RbF has a 10.3 eV gap. Rb₂TeI₆ has a 1.43 eV gap.